{"formula": "KSrCO3F (P-6m2, at 1064 nm)", "source": "lab-measured", "birefringence": 0.1049}
{"formula": "CdGeP2 (I-42d, at 850 nm, optically positive)", "source": "lab-measured", "birefringence": 0.0551}
{"formula": "BaTiS3 (P63cm, at 4000 nm)", "source": "lab-measured", "birefringence": 0.8}
{"formula": "CsBe2BO3F2 (R32, at 400 nm)", "source": "lab-measured", "birefringence": 0.064}